Laboratory data

Measurements on SrClF (P4/nmm) yield a bulk modulus of 54 GPa.
By experiment, one obtains for As2Te3 (R-3m, powder, 295 K) a bulk modulus of 37 GPa.
By experiment, one obtains for BaFe4Sb12 (Im-3, powder, filled skutterudite, 300 K) a bulk modulus of 99 GPa.
Measurements on Mn4Nb2O9 (P-3c1, powder) yield a bulk modulus of 146 GPa.
By experiment, one obtains for SrO (Fm-3m) a bulk modulus of 91 GPa.
By experiment, one obtains for Bi3TeI (R3m, powder, trigonal layered, 300 K) a bulk modulus of 30 GPa.
Measurements on MgCO3 (R-3c, powder, calcite structure, 300 K) yield a bulk modulus of 107 GPa.
Measurements on ReB2 (P63/mmc, hexagonal ReB2 type, 295 K) yield a bulk modulus of 383 GPa.